Ce2Rh3Si5 (Ibam, at 5 K, by x-ray absorption spectroscopy, on a powder) | measured | lanthanide valence 3.22
TmTe (Fm-3m, give or take 0.05, at 110 K, by hard x-ray photoemission, on a single crystal) | measured | lanthanide valence 2.12
SmOs4Sb12 (Im-3, roughly, at about 20 K) | measured | lanthanide valence 2.76